Energy gap
- K6CdTe4: 2.51 eV
- potassium chlorate(VII): 6.0 eV
- KHgSb: 0.2 eV
- K0.8Ti1.73Li0.27O4: 3.79 eV
- KLaGeS4: 3.4 eV
- KCeSe4: 1.59 eV